| Compound | Band gap (eV) |
|---|---|
| cesium sodium indium chloride (Cs2NaInCl6) | 4.9 |
| CsPbBr0.9Cl2.1 | 2.72 |
| Cs2SnBr4.25Cl1.75 | 3.33 |
| Cu(OH)Cl | 2.4 |